Laboratory data

[lab-measured] Fe3P (I-4, powder, 300 K): Slope of the axial ratio with quasi-hydrostatic pressure (not uniaxial stress), d(c/a)/dP, above 8 GPa and up to about 16 GPa at 300 K; positive means c/a rises on compression; uncertainty 0.9e-4 per GPa: value = 2.9 1e-4 1/GPa
[lab-measured] NbO2 (I41/a, powder): Linear compressibility along a of alpha-NbO2 under pressure, -(1/a) da/dP (positive means that a shrinks): value = 15.3 1e-4 1/GPa